Table 9. Band gap of some solids
Material	E_g (eV)
SrPd2Ge2	0
PdH	0